For Ag₂BaSiS₄, E_g = 2.2 eV.

FeSi is a narrow-gap material whose bandgap is 0.06 eV.

Li₂BaSiSe₄ is a semiconductor. Its bandgap is about 2.47 eV.

Consider Cd₃Se₃O₁₀, which has a bandgap of 4.39 eV.